Ca₃Fe₂Cl₂O₅ ($E_g$ = 2.08 eV) is a semiconductor.

Another example is CrFeO₃, with an energy gap of 1.67 eV.

With an energy gap of around 0.78 eV, FeAsS is a semiconductor.

FeTi has an energy gap of 0 eV. It is a metal.

YbFeO₃ has a 2.1 eV energy gap.

UFe₂Ge₂ is a metallic conductor, and has no energy gap.